$E_g$(LaFS0.11Se0.89) = 2.23 eV. The accepted value for the gap of CsDyZnS3 is approximately 3.84 eV.